Values from experiment

Experiment gives Na0.33V2O5 (C2/m, monoclinic beta tunnel structure, 300 K) a highest zone-centre phonon of 1010 cm⁻¹.